In0.821Ga0.179As has a 0.54 eV forbidden gap.

Sr2GaNbO6 is characterized by a forbidden gap of 3.8 eV.

BaGa2SiSe6's forbidden gap is around 2.88 eV.

GaPt has no forbidden gap: it is a metal.